Experimental results

Measurements on HC3SN (P-1, 296 K) yield a unit cell of 14.27 Å³ per atom. Measurements on Li0.8Zn0.2Ge1.8Ga0.2N3 (Cmc21) yield a unit cell of a = 9.54 Å, b = 5.518 Å, c = 5.07 Å. Measurements on TbSi2Rh2 (I4/mmm) yield a unit cell of a = 4.03 Å, c = 9.95 Å, 16.16 Å³ per atom. By experiment, one obtains for TiC0.9N0.1 (Fm-3m, 298 K) a unit cell of a = 4.314 Å.